Pb3Nb2O8 exhibits a band gap of about 2.72 eV.

Pa is a metal, with no band gap.

For RbTiPO5, the band gap is about 3.35 eV.

The band gap in NaSnP amounts to about 0.95 eV.

In3As1.989P1.011's band gap is approximately 0.7 eV.

MoP has a band gap of 0 eV. It is a metal.